The band gap of Cd2BiVO6 is 2.78 eV. How wide is the band gap in ytterbium vanadate? It's 3.79 eV. For lutetium orthovanadate, the band gap is approximately 3.8 eV. The conduction band of Mg3(VO4)2 lies about 3.85 eV above its valence band. YV2Al20 is a metal, with no band gap. Vanadium(IV) oxide's band gap is 0.65 eV.